Bandgap
- Na2Te3Mo3O16: 2.95 eV
- NaSb3F10: 5.0 eV
- common salt (NaCl): 8.7 eV
- sodium stannate: 4.2 eV
- sodium metaantimonate (NaSbO3): 3.6 eV
- Na2Ca2(CO3)3: 6.05 eV